Ge5Ir3Y2
Band gap: 0 eV

Y4Si3S12
Band gap: 2.5 eV

YRuO3
Band gap: 0.07 eV

Y5Ge3
Band gap: 0 eV

AgY
Band gap: 0 eV

YGa2
Band gap: 0 eV

yttrium monoselenide (YSe)
Band gap: 0 eV

Ru2Y
Band gap: 0 eV

Y3Pt4Ge13
Band gap: 0 eV

Y2InSbO7
Band gap: 2.62 eV